Cu2CdGeS2.4Se1.6
Band gap: 1.75 eV

CeFe2Ge2
Band gap: 0 eV

Cu0.635Ga0.62Ge0.375S2
Band gap: 2.29 eV

GeRh
Band gap: 0 eV

Ba3GeO
Band gap: 0.58 eV

Cu0.59Ga0.575Ge0.42S2
Band gap: 2.41 eV